Task: give the experimental result for FePd4 (Fm-3m, 295 K).
Answer: resistivity 59.5 μΩ cm

Task: give the experimental result for LaRh2As2 (P4/nmm, tetragonal CaBe2Ge2-type, in the basal plane, 300 K).
Answer: resistivity 79 μΩ cm

Task: give the experimental result for Bi2Pt (Pa-3, 300 K).
Answer: resistivity 40 μΩ cm

Q: What resistivity has been measured for TiAs (P63/mmc, powder, 300 K)?
A: 430 μΩ cm.